$E_g$(Pb5(VO4)3Cl) = 2.99 eV. The band gap of Ca2GeGa2S6O is 3.15 eV.